Bandgap
- RbSmGeSe4: 2.2 eV
- samarium dititanate (Sm2Ti2O7): 3.5 eV
- Sm4GaSbS9: 2.23 eV
- K2Ag2Sn2S6: 2.43 eV
- YbNiSn: 0 eV
- stannic iodate: 3.96 eV
- Ga4SnSe7: 2.55 eV
- PbSnS3: 1.05 eV
- Tl0.9In0.9Sn0.1Se2: 1.66 eV
- Pb0.97Sn0.03Se: 0.24 eV